The forbidden gap is 0 eV for YbAgGe, 1.58 eV for AgInGeSe₄, 2.2 eV for Cs₂AgF₄, 1.55 eV for Ag₃AsO₄, 1.72 eV for AgSbS₂, 0 eV for NaAg₂, 1.39 eV for Ag₈GeS₆, 0 eV for CeAgSb₂, 3.21 eV for Ag₂WO₄ and 1.5 eV for AgPbSbS₃.